Table 4. Bandgap of some solids
Material	$E_g$ (eV)
BaHf0.365Zr0.635S3	1.89
Zr2Fe	0